| Material | Eg (eV) |
|---|---|
| copper tantalum nitride (CuTaN2) | 1.5 |
| LaTaO2N | 1.9 |
| V2GeN | 0 |
| Y2Ta2O5N2 | 2.2 |
| Ca2ZnN2 | 1.6 |
| C10H4N4S4 | 2.61 |
| Zn0.24Ga0.76N0.76O0.24 | 2.78 |
| barium tantalum oxynitride (BaTaO2N) | 1.8 |
| YTaN2O | 2.1 |
| Y3Si5N9O | 4.0 |